Sb₂S₃ possesses a bandgap of 1.7 eV.

CuPS₃ ($E_g$ = 2.2 eV) is a semiconductor.

How wide is the bandgap in Tl₃PS₄? It's 2.2 eV.

CrSbS₃ exhibits a bandgap of 0.9 eV.